Diindium trisulfide (In2S3) is a semiconductor. Its bandgap is around 2.0 eV. Na2In2GeS6 is a wide-gap material. Its bandgap is 3.17 eV. The valence and conduction bands of Pb9Sb8S21 are separated by about 1.5 eV. Eg(BaHf0.365Zr0.635S3) = 1.89 eV. What is the bandgap of SrHgSnS4? It is approximately 2.72 eV. Take the bandgap of CeTmS3 to be 1.3 eV. Lanthanum monosulfide (LaS) has a bandgap of 0 eV. It is a metal. It takes 3.4 eV to lift an electron across the bandgap of ZnPS3. Consider Zn0.1Cd0.9Te0.1S0.9, which has a bandgap of 2.16 eV. For Tl3TaS4, Eg = 2.6 eV.